Table 4. Gap of some solids
Material	$E_g$ (eV)
YOs4P12	0
cobalt diphosphide (CoP2)	0.34
In3As1.989P1.011	0.7
CeOs4P12	0.3
lead thiohypodiphosphate (Pb2P2S6)	2.57
SrZn2P2	1.7
nickel(II) phosphate	4.74
BaPS3	4.3
palladium diphosphide	0.65
As0.19P0.81	0.2